Experimental results

Pb (Fm-3m, polycrystal): Size of the jump in the volume thermal expansion coefficient at the zero-field superconducting transition (near 7 K) under 1.15 GPa of hydrostatic pressure, down from 1.91e-7 1/K at ambient pressure; obtained from measured critical fields by thermodynamic identities (electronic part only, not the lattice expansion) by measurement -> value 1.29 1e-7 1/K